Reported measurements

composition	value (measured) [cal/mol]
Co (Fm-3m): Enthalpy released when cobalt transforms from fcc to hcp on cooling through the martensitic transition, averaged over single crystals. Given as a magnitude; positive means that fcc lies above hcp	84
C (Fd-3m, 298.16 K): Enthalpy of the transition from hexagonal graphite (P63/mmc) to diamond at 298.16 K, H(diamond) minus H(graphite), per mole of carbon atoms; positive means graphite lies lower (uncertainty 20.3 cal/mol)	453.2
CsCl (Pm-3m): Measured transition energy of CsCl from the CsCl-type to the high-temperature rocksalt structure, per mole of CsCl (positive means rocksalt lies higher; uncertainty 28 cal/mol)	690
Fe (Im-3m, 1185 K): Enthalpy of the bcc (alpha) to fcc (gamma) transformation of iron at its transition temperature, 912 °C, and ambient pressure; H(fcc) minus H(bcc), positive means heat is absorbed on forming fcc	211
Fe (Im-3m): Partial molar enthalpy of solution of dilute interstitial C in bcc iron, per mole of C relative to graphite, between about 727 and 848 °C (positive: dissolving carbon costs energy)	25200
C (P63/mmc, in the basal plane): Activation energy Q for diffusion of dilute boron in graphite parallel to the layer planes, D = D0 exp(-Q/RT), 1700 to 2400 °C (a diffusion barrier, not a heat of solution)	157000
La (Fm-3m): Activation energy of La self-diffusion in fcc La (positive = barrier); for a vacancy mechanism it is the sum of the La vacancy's formation and migration energies, not the formation energy alone	45100
Co (P63/mmc): Enthalpy absorbed per mole of Co when hcp cobalt transforms to fcc on heating through the transition near 417 °C, averaged over single-crystal runs (positive: fcc lies above hcp)	113
Cr (Im-3m): Enthalpy of solution of interstitial N in solid bcc Cr from nitrogen gas, 1/2 N2(gas) = N(dissolved), per mole of N atoms (positive means endothermic)	5000